Rh₃Y₇ is metallic, so its forbidden gap is 0 eV.

Rh₃La₇ has no forbidden gap: it is a metal.

Rhodium diselenide has a 0.6 eV forbidden gap.

CeRhIn₅ is metallic, so its forbidden gap is 0 eV.

The forbidden gap of Ca₃Ge₁₃Rh₄ is 0 eV, as it is metallic.

LaRhP has a forbidden gap of 0 eV. It is a metal.

LaRh₃ is metallic, so its forbidden gap is 0 eV.

CeRh has no forbidden gap: it is a metal.

What is the forbidden gap of Rh₃Si₅Y₂? It has none, as it is a metal.

E_g(Rh₂O₃ (I)) = 1.4 eV.